LaCo9Si4 has a forbidden gap of 0 eV. It is a metal.

LaOBr exhibits a forbidden gap of 5.35 eV.

What is the forbidden gap of LaMgNi4? It has none, as it is a metal.

La3Ga5.5Nb0.5O14 is characterized by a forbidden gap of about 3.95 eV.

Pb0.67La0.22TiO3 has a wider forbidden gap (3.26 eV) than LaGaS2O (3.0 eV).